Cs2LiVO4 has a 3.7 eV gap.

It takes about 1.79 eV to lift an electron across the gap of CsI3.